Energy gap
- KAgPSe3: 2.39 eV
- BaZn(SeO3)2: 3.8 eV
- K2Cd(SeO3)2: 4.77 eV
- Cs5P5Se12: 2.17 eV
- GeS0.15Se0.85: 1.21 eV
- Na0.2K0.8AsSe2: 2.07 eV